With a gap of about 1.16 eV, Ge₃₈Sb₈I₈ is a semiconductor.

Na₄MgGe₂Se₆ is a semiconductor whose gap is 2.53 eV.

Pb₂Ge(SeO₃)₄ ($E_g$ = 4.1 eV) is a wide-gap material.

The gap of BaHgGeSe₄ is 2.49 eV.

Consider Ag₂In₂GeSe₆, which has a gap of 1.55 eV.

The valence and conduction bands of germanium monotelluride are separated by 0.7 eV.

Hf₂Ge is a metal, with no gap.

Sr₂ZnGe₂O₇ has a wider gap (4.31 eV) than CuSm₃GeS₇ (2.29 eV).

$E_g$(CsGeB₃O₇) = 5.76 eV.